Experimental results

- Au (Fm-3m): pressure needed to raise the melting point by 1 K (dP/dT, the inverse of the melting slope), between 1 bar and 2 kbar: value (lab-measured) 178 bar/K
- Al (Fm-3m): pressure needed to raise the melting point by 1 K (dP/dT, the inverse of the melting slope), between 1 bar and 2 kbar: value (lab-measured) 166 bar/K
- Al (Fm-3m): Slope dP/dTm of the melting curve of aluminium as measured by Butuzov (1957): pressure needed to raise the melting point by 1 K (positive: the melting point rises with pressure): value (lab-measured) 156.2 bar/K